Band gap
- Bi2Te2.1Se0.9: 0.33 eV
- lithium bismuthate: 1.63 eV
- Bi2O3 (α): 2.85 eV
- SrBi2O6: 1.93 eV
- CuBiSeCl2: 1.33 eV
- dibismuth trimolybdenum dodecaoxide (Bi2Mo3O12): 2.88 eV
- BiCuSO: 1.07 eV
- BiGaTeO6: 3.49 eV
- PbBi2Te4: 0.2 eV
- bismuth selenoiodide (BiSeI): 1.32 eV